It takes 0.34 eV to lift an electron across the band gap of calcium iridate. C12A7 (Ca₁₂Al₁₄O₃₃) is characterized by a band gap of 7.0 eV. CaMnBi₂ is a metal (Eg = 0 eV). The accepted value for the band gap of CaMgZnN₂ is approximately 2.45 eV. It takes about 3.99 eV to lift an electron across the band gap of Ca₂BN₂Cl. Calcium hexaboride is a semiconductor with a band gap of 1.0 eV. CaPd₂Ge₂ has a band gap of 0 eV. It is a metal. The accepted value for the band gap of calcium pyroniobate is 4.3 eV. Calcium orthoplumbate (Ca₂PbO₄) is characterized by a band gap of around 2.94 eV. Consider calcium orthovanadate, which has a band gap of 3.55 eV.